{"formula": "Ba3MnN3 (P63/m)", "source": "lab-measured", "unit cell": "c = 5.59 Å"}
{"formula": "K4ZnW3O12 (P-1)", "source": "lab-measured", "unit cell": "17.6 Å³ per atom"}
{"formula": "LaNdCo10 (P6/mmm)", "source": "lab-measured", "unit cell": "a = 5.07 Å, c = 3.98 Å"}
{"formula": "CdFe2Sb2(PO4)6 (R-3, powder, 295 K)", "source": "lab-measured", "unit cell": "a = 8.31 Å, c = 22 Å"}
{"formula": "C18H8B2N4S4 (P-1, 173 K)", "source": "lab-measured", "unit cell": "a = 6.86 Å, b = 7.17 Å, c = 10.86 Å"}
{"formula": "Ce4Sb3 (I-43d, powder)", "source": "lab-measured", "unit cell": "a = 9.51 Å"}
{"formula": "GdVSb3 (Pbcm)", "source": "lab-measured", "unit cell": "a = 12.82 Å, b = 6.22 Å, c = 5.96 Å"}
{"formula": "PrMnGe (P4/nmm)", "source": "lab-measured", "unit cell": "a = 4.18 Å"}